Measured properties

LaH2 (Fm-3m) was studied experimentally, and its formation enthalpy equals -207.5 kJ/mol.
MgNi2 (P63/mmc, by calorimetry) was studied experimentally, and its formation enthalpy equals -55.3 kJ/mol.